magnesium silicide (Mg2Si)
Band gap: 0.78 eV

magnesium metatitanate
Band gap: 3.7 eV

Zn0.95Mg0.05O
Band gap: 3.26 eV

Na4MgSi2Se6
Band gap: 2.85 eV

Mg3Sb1.1Bi0.9
Band gap: 0.24 eV

Cd0.45Mg0.55Se
Band gap: 2.82 eV